Values from experiment

Ga4Fe3 (C2/m, at a low temperature, from the saturation magnetisation, on a single crystal) | measured | net moment 4.5 μB per formula unit
EuFe2P2 (I4/mmm, roughly, at 2 K, by magnetisation, on a polycrystal) | measured | net moment 6.7 μB per formula unit
GdNi3 (R-3m, roughly) | measured | net moment 6.5 μB per formula unit
UGe2 (Cmmm, roughly, by magnetisation measurements) | measured | net moment 1.4 μB per formula unit